Table 9. Forbidden gap of some solids
Material	Eg (eV)
CsInSe₂	2.81
Ba₃In₂Cu₂Se₂O₅	1.32
Sr₂InO₃CuS	2.29
CePd₂In	0